Table 5. Band gap of some solids
Material	$E_g$ (eV)
CuRh2S4	0
In2S3	2.0
NaHfCuS3	1.5
PbGa4S7	3.08
Ag2ZnGeS4	2.5
Na2In2SiS6	3.27